Li3TaO4 has a wider band gap (4.65 eV) than Li2In2SiSe6 (2.54 eV).